Laboratory data

composition	unit cell (measured)
H7CSeN3O4 (P21/c, 293 K)	9.90 Å³ per atom